BaBiSe₃
Band gap: 0.9 eV

BaHgGeSe₄
Band gap: 2.49 eV

BaIn₂Se₄
Band gap: 2.62 eV

BaCuTeF
Band gap: 2.3 eV